The bandgap of Cs₃Bi₂Cl₉ is 3.28 eV.

Consider Cs₂NaInCl₆, which has a bandgap of approximately 4.9 eV.

It takes around 7.3 eV to lift an electron across the bandgap of CsBr.

With a bandgap of approximately 2.5 eV, CsTl0.9Cl3 is a semiconductor.